| Crystal | $E_g$ (eV) |
|---|---|
| LaOBr | 5.35 |
| La3SnGa5O14 | 4.6 |
| Pb0.4Ca0.3Sr0.3MoO4 | 3.4 |
| Mg3Pb3TeP2O14 | 4.96 |
| Fe10Ti10O35 | 2.5 |
| DyNbO4 | 4.93 |
| SiO2 | 9.0 |
| Rb0.25WO3 | 0 |
| Nb0.78Ta0.22CuO3 | 1.97 |
| Pb0.67La0.22TiO3 | 3.26 |